UPt₂Si₂ has no bandgap: it is a metal.

U₃Ir is a metal (Eg = 0 eV).

What is the bandgap of UAsS? It has none, as it is a metal.

UIn₃ has a bandgap of 0 eV. It is a metal.